What is the bandgap of U3Sb4Rh3? It has none, as it is a metal. The valence and conduction bands of LuRhO3 are separated by 2.2 eV.